Going from barium titanium trisulfide to bismuth tetratitanate (Bi2Ti4O11), the forbidden gap rises from 0.3 eV to 3.24 eV. How wide is the forbidden gap in MgTi2(PO5)2? It's approximately 3.37 eV. Ti2AlN is a metallic conductor, and has no forbidden gap.